The band gap is 3.77 eV for BaNb₂O₆ and 1.7 eV for BaNbO₂N.